UMn₂Ge₂ has a band gap of 0 eV. It is a metal. U₂Pt₂In has no band gap: it is a metal. The band gap of UB₁₂ is 0 eV, as it is metallic. UBi₂ has no band gap: it is a metal.